Ni (Fm-3m, powder, 298 K): Volume ratio V/V0 of fcc Ni at 368 GPa and 298 K relative to ambient pressure (below 1: compressed) | experimental | value 0.588 1
Al2O3 (R-3c, 77 K): Ground-state g-factor, field perpendicular to c, of dilute Mo3+ (4d3, spin S = 3/2) on the Al site of Al2O3 at 77 K; the ion's full moment is g times S in Bohr magnetons | experimental | value 1.98 1
Ce2RhIn8 (P4/mmm, powder, tetragonal Ho2CoGa8 type, 295 K): B0' from Murnaghan fit | experimental | value 3.85 1
Cu2O (Pn-3m, 6 K): Highest (most positive) mode Grüneisen parameter, -dln(frequency)/dlnV, among the measured zone-centre phonons of Cu2O under hydrostatic pressure up to 8.5 GPa at 6 K; positive means the mode stiffens on compression | experimental | value 1.7 1
BaTiO3 (R3m, 4.2 K): EPR g factor of an isolated Pt3+ ion (5d7, spin 1/2, one electron more than Pt4+) on a Ti site of rhombohedral BaTiO3 at 4.2 K, with the field perpendicular to the centre's tetragonal Jahn-Teller axis, at zero stress | experimental | value 2.455 1
TiN (Fm-3m, powder): Mode Grüneisen parameter (-dln(frequency)/dln(volume)) of the transverse acoustic (TA) band in the Raman spectrum of rock-salt TiN, compressed up to about 60 GPa; positive means the frequency rises under compression; uncertainty 0.17 | experimental | value 1.66 1
FeSe (Cmme, powder, 16 K): Axial ratio 2c/(a+b) of the orthorhombic cell at 7.5 GPa and 16 K (about 1.03 near ambient pressure) | experimental | value 0.986 1
NaCl (Fm-3m): Refractive index at 600 nm of CsCl-type (B2) NaCl at about 35 GPa and room temperature, just after the transition from rocksalt is complete on compression (rocksalt has 1.699 at 28.8 GPa) | experimental | value 1.723 1
InCuTe2 (I-42d, powder, 299 K): Tetragonal ratio c/2a (1 for no distortion) of chalcopyrite CuGa0.5In0.5Te2, that is CuInTe2 with half of the In replaced by Ga, at 26 °C | experimental | value 0.9997 1
AlF3 (R-3c, powder, 295 K): Fluorine fractional coordinate x, site 18e (x, 0, 1/4), when compressed to 30.3 GPa (0.4275 at zero pressure; a smaller x means more rotation of the AlF6 octahedra) | experimental | value 0.354 1
Al2O3 (R-3c, 295 K): Ground-state g-factor, field perpendicular to c, of dilute Cr3+ (spin S = 3/2) on the Al site of Al2O3 at room temperature; the ion's full moment is g times S in Bohr magnetons | experimental | value 1.9819 1
Si (Fd-3m, powder): Axial ratio c/a of tetragonal β-tin Si formed from diamond-cubic Si, at the transition pressure (11.3 to 12.5 GPa) and room temperature | experimental | value 0.55 1
Li3P (P63/mmc, powder): Pressure derivative of the bulk modulus, B' = dB/dP at zero pressure, of hexagonal Li3P, from a third-order Birch-Murnaghan fit to its measured volume against pressure below the transition near 6 GPa (positive means stiffening under compression; uncertainty 2) | experimental | value 6 1
Y2O3 (Ia-3): Asymmetry parameter eta = (V11 - V22)/V33 of the electric field gradient at a trace 111Cd impurity substituting Y on the C site (24d, C2 symmetry) of cubic Y2O3; 0 is axial, 1 is the maximum, uncertainty 0.02 | experimental | value 0.77 1
BaTiO3 (P4mm, polycrystal, 97% dense): Tetragonal axial ratio c/a with 30% of Ba replaced by Sr, down from 1.0060 in undoped BaTiO3 | experimental | value 1.0024 1
Ba(FeAs)2 (I4/mmm, powder, 295 K): Pressure derivative of the bulk modulus, dB/dP at zero pressure, of tetragonal BaFe2As2 at room temperature, from compression up to 6.5 GPa (fitted together with B0 = 59 GPa); positive means stiffening | experimental | value 6.1 1
AlNi (Pm-3m, powder): Pressure derivative of the bulk modulus, B0' = dB/dP at zero pressure, of B2 NiAl, from the equation of state fitted to the cell volume measured up to 25 GPa (positive: the crystal gets harder to compress as pressure rises; B0 = 156 GPa; uncertainty 0.5) | experimental | value 4 1
PbGa2S4 (Fddd, powder): B0', third-order Birch-Murnaghan | experimental | value 4.4 1
Ba2N (R-3m, powder, 295 K): Fractional coordinate z of Ba on site 6c (0, 0, z), with N at the origin, in R-3m Ba2N under a pressure of 1.0 GPa at room temperature (the value itself; z falls as pressure rises) | experimental | value 0.2669 1
BaO2 (I4/mmm, powder, 295 K): Relative volume change ΔV/V of BaO2 at the pressure-induced transition from tetragonal I4/mmm to orthorhombic Cmmm near 33.6 GPa (uncertainty 0.01); negative means the high-pressure phase is denser | experimental | value -0.07 1
Al4C3 (R-3m, powder, 295 K): Pressure derivative of the bulk modulus, dB/dP at zero pressure (positive means stiffening under compression), from a Birch fit to volumes measured up to 6 GPa at room temperature | experimental | value 4.6 1
EuVO4 (I41/amd, powder, zircon, 300 K): B0' | experimental | value 5.6 1
La2O3 (P-3m1): Pressure derivative of the bulk modulus, B0' = dB/dP, of A-type La2O3 from its measured equation of state, with B0 = 113 GPa and V0 = 82.2 Å3 per formula unit; positive means stiffening under compression | experimental | value 6 1
C (Fd-3m): Mode Grüneisen parameter, -dln(frequency)/dln(volume), of the first-order Raman phonon under hydrostatic pressure up to 27 GPa, from the measured slope and a bulk modulus of 442 GPa; positive means the frequency rises under compression | experimental | value 0.95 1
GaN (P63mc, along c, 4 K): Measured EPR g factor, field along c, of the neutral N split interstitial (N-N)N, a paramagnetic spin-1/2 centre with one unpaired electron (a g factor, not an ordered moment) | experimental | value 2 1
Ir (Fm-3m, powder, fcc, 300 K): B0', earlier experiment | experimental | value 4.7 1
Mg (P63/mmc, powder, hcp, 300 K): B0' from third-order Birch-Murnaghan fit | experimental | value 4.3 1
CeTe (Fm-3m): Volume of CsCl-type (Pm-3m) CeTe at the middle of the transition's hysteresis loop (55 kbar), as a fraction of the zero-pressure rocksalt volume; the rocksalt phase has 0.93 at the same pressure | experimental | value 0.84 1
GeTe (R3m, film, 62 nm): Ratio of long to short Ge-Te bond lengths (Peierls distortion) in a bulk-like (0001)-oriented film 62 nm thick; it rises to 1.19 on thinning to 2.8 nm | experimental | value 1.11 1
AsS (C2/c): Pressure derivative dK/dP of the bulk modulus of beta-As4S4 at zero pressure, positive for stiffening, from a third-order Birch-Murnaghan fit (K0 = 10.9 GPa) to hydrostatic data up to 2.86 GPa | experimental | value 8.9 1
TaC (Fm-3m, polycrystal, 295 K): Mean Grüneisen parameter of the long-wavelength (zone-centre) acoustic phonons, -dln(frequency)/dln(volume), from ultrasonic wave speeds under hydrostatic pressure up to 0.2 GPa at room temperature; positive means the acoustic phonons stiffen on compression (optical modes not included) | experimental | value 1.22 1
Te2Pd (P-3m1, powder): Pressure derivative dB/dP of the bulk modulus of PdTe2 at room temperature, from a Birch-Murnaghan fit below 8 GPa in helium (zero-pressure modulus 59 GPa); positive means stiffening | experimental | value 7 1